Table 5. Bandgap of some solids
Material	E_g (eV)
IrMo3	0
Ir2Si2Th	0
Ir2Y3	0
Bi2Ir	0
Nb3Ir	0
ThIr	0
Ge10Ir4Lu5	0
LaIrP	0
In3Ir	0
Ge7Ir3	0